Take the band gap of Ba₃Fe₂O₅Cu₂S₂ to be approximately 1.03 eV.

BaFe₂Al₉ is a metal, with no band gap.

$E_g$(FeC₂(SN)₂) = 3.2 eV.

The band gap in FeCr₂O₄ amounts to about 2.5 eV.

FeAgO₂ possesses a band gap of 1.82 eV.

The accepted value for the band gap of Fe₂Mo₃O₈ is around 1.0 eV.

Zr₂Fe is a metal, with no band gap.

NaFe(WO₄)₂ is a semiconductor with a band gap of 2.3 eV.

Another example is Fe₂TiO₄, with a band gap of about 2.12 eV.

Fe is a metallic conductor, and has no band gap.